The band gap in Sr₄V₂(Se₂O₇)₃ amounts to 2.66 eV. V₃Re is a metallic conductor, and has no band gap. TlV₆S₈ is a metal, with no band gap. Cs₂NaVCl₆ is a semiconductor whose band gap is 2.64 eV. NaVO₃ is a wide-gap material whose band gap is about 3.1 eV. Zn₃Pb₃TeV₂O₁₄ is a wide-gap material whose band gap is 3.68 eV.